How wide is the band gap in Cs2SnCl5.11Br0.89? It's 4.42 eV.

What is the band gap of CsHgBr3? It is 3.0 eV.

Cs2ZnGe3S8 is known to have a band gap of about 3.32 eV.

For Cs3Bi1.34Sb0.66Br9, the band gap is approximately 2.49 eV.